LaAg is a metallic conductor, and has no bandgap. What is the bandgap of La3Se4? It has none, as it is a metal. How wide is the bandgap in LaFS0.25Se0.75? It's 2.28 eV. $E_g$(LaTaON2) = 2.0 eV. The bandgap in La2O3 amounts to 6.0 eV. LaNiC2 is metallic, so its bandgap is 0 eV.